Experimental results

[measured] FePt (P4/mmm, 293 K): bulk modulus = 208.1 GPa
[measured] Pb (Fm-3m): bulk modulus = 44.7 GPa
[measured] BaSi2 (Pnma): bulk modulus = 27.9 GPa
[measured] AlPO4 (Cmcm): bulk modulus = 118 GPa
[measured] Fe2P (P-62m, powder): bulk modulus = 165 GPa
[measured] YAsO4 (I41/amd, powder, zircon, 300 K): bulk modulus = 142 GPa
[measured] Tl2O3 (Ia-3, powder, cubic bixbyite-type, 300 K): bulk modulus = 156 GPa
[measured] TiZrInC (P63/mmc, 211 MAX phase solid solution, hexagonal, 300 K): bulk modulus = 131 GPa
[measured] SnSe (Pnma): bulk modulus = 31 GPa
[measured] HgS (P3121, powder, cinnabar): bulk modulus = 19.4 GPa
[measured] Zr2.86N3.52O0.48 (I-43d): bulk modulus = 219 GPa
[measured] MgF2 (P42/mnm, 298 K): bulk modulus = 101.9 GPa